Table 1. Forbidden gap of some solids
Material	Eg (eV)
InSb2Se4Br	1.35
Ba2BiInSe5	1.4
GeS0.63Se0.37	1.42
Nb3Se12I	0.2
Cu2CeSe3	0.22
Hg4BiSe2Cl5	2.53